Table 9. Bandgap of some solids
Material	Eg (eV)
BaCu2Ge0.3Sn0.7Se4	1.57
barium aluminum sulfide	4.1
Ba3GeS5	3.0
BaSbPt	0
Ba5In4Bi5	0
BaCr2As2	0
Li2BaGeSe4	2.4
BaGa2SiS6	3.75
BaCu3InS4	2.02
barium manganese arsenide	0.86